Values from experiment

Measurements on Ba7Al13 (P-3m1, 293 K) yield a unit cell of a = 6.1 Å, c = 17.27 Å, 27.8 Å³ per atom.
Measurements on LaNiBN (P4/nmm) yield a unit cell of a = 3.73 Å, c = 7.64 Å, 13.3 Å³ per atom.
By experiment, one obtains for NaTc12Br25 (P-1, 100 K) a unit cell of 28.0 Å³ per atom.
Measurements on CuC2O8N8H12 (C2/c, 293 K) yield a unit cell of 9.4 Å³ per atom.
By experiment, one obtains for BaTi6O13 (P-1) a unit cell of 11.4 Å³ per atom.
By experiment, one obtains for Ni4Ru (Fm-3m) a unit cell of a = 3.58 Å.
Measurements on CrAgP2S6 (P2/c) yield a unit cell of 20.3 Å³ per atom.
Measurements on LiCo0.9Ni0.1PO4 (Pnma, olivine, Pnma setting) yield a unit cell of a = 10.23 Å, b = 5.93 Å, c = 4.71 Å.
By experiment, one obtains for Ni2SbTe2 (P63/mmc) a unit cell of a = 3.91 Å, c = 15.68 Å.
By experiment, one obtains for Y2Mn2O7 (Fd-3m, 298 K) a unit cell of a = 9.91 Å, 11.1 Å³ per atom.
By experiment, one obtains for MnCu(SeO3)2 (Pnma, 295 K) a unit cell of a = 6 Å, b = 7.66 Å, c = 5.2 Å.
By experiment, one obtains for FeH12C2N2Cl3O6 (P21/m, 293 K) a unit cell of 10.7 Å³ per atom.
By experiment, one obtains for PH7CNO3 (P21/c, 293 K) a unit cell of 9.1 Å³ per atom.
Measurements on MnC2ON9H3 (P21/c, 293 K) yield a unit cell of 10.3 Å³ per atom.
Measurements on Na4Al3Si3ClO12 (P-43n, 331 K) yield a unit cell of a = 8.89 Å, 15.3 Å³ per atom.
By experiment, one obtains for UH20C6S2N2O12 (P-1, 150 K) a unit cell of 9.5 Å³ per atom.